It takes 3.2 eV to lift an electron across the band gap of CaMg2N2.

Zn0.95Mg0.05O has a band gap of 3.26 eV.